Table 1. Energy gap of some solids
Material	Eg (eV)
Cs2TiBr6	1.8
TlBr	2.68
InBr	2.13
CsPbBr2.7Cl0.3	2.36
Sb4Br2O5	3.4
BiSeBr	1.5
RbPb2Br4I	2.94
Cs2SnCl2.35Br3.65	3.4
LaOBr	5.35
CsPb2Br5	3.4